The energy gap of Cs2ZnGe3Se8 is around 2.31 eV. Zinc aluminum selenide (ZnAl2Se4) has a 3.5 eV energy gap. MgZn3Te4's energy gap is 2.4 eV. It takes 3.41 eV to lift an electron across the energy gap of NaLiZnS2.